| Crystal | Eg (eV) |
|---|---|
| Ca2Si5N8 | 4.96 |
| CaLiAu | 0 |
| CaTiO3 | 3.5 |
| Ca0.98Mg0.02TiO3 | 3.44 |
| CaB6 | 1.0 |
| CaSi2 | 0 |